The band gap of Th₃P₄ is 0.43 eV.

SeTh has no band gap: it is a metal.

Fe₃Th₇ is a metal (E_g = 0 eV).

For ThIr, the band gap is zero.

For ThPt₂B₂C, the band gap is zero.

ZnS0.5Te0.5 is characterized by a band gap of 2.36 eV.